Band-gap energy
- Er: 0 eV
- ErNi0.96Sb: 0.1 eV
- CsZnErTe3: 2.12 eV
- ErPdSb: 0.28 eV
- Er3GaS6: 3.08 eV
- Lu0.5Er0.5VO4: 3.68 eV